The valence and conduction bands of manganese pyrovanadate (Mn2V2O7) are separated by approximately 1.75 eV. Strontium yttrate is an insulator with a band gap of about 6.1 eV.